| Compound | Band gap (eV) |
|---|---|
| Cs2SnI0.43Cl5.57 | 3.32 |
| Ag₂BaSnSe₄ | 1.42 |
| K₂CdSnS₄ | 2.2 |
| CsGaSnS₄ | 3.02 |
| Ce₃Sn₇ | 0 |
| K₂Hg₃Sn₂S₈ | 2.4 |